Band gap
- CuPS3: 2.2 eV
- Tl2SnS3: 1.44 eV
- thallium vanadium sulfide (Tl3VS4): 1.8 eV
- Ba2Cd2Cu2S5: 2.21 eV
- bismuth sulphide: 1.3 eV
- Cu0.635Ga0.62Ge0.375S2: 2.29 eV
- zirconium(IV) sulfide: 1.68 eV
- AGS: 2.7 eV
- Ag6PS5Br: 1.95 eV
- Ti3S: 0 eV